How wide is the forbidden gap in YNMO (Y₂NiMnO₆)? It's around 1.68 eV.

How wide is the forbidden gap in tellurium dioxide (TeO₂)? It's about 3.8 eV.

The forbidden gap is 3.94 eV in Ca₃Ti₂O₇, against 2.75 eV in bismuth oxybromide.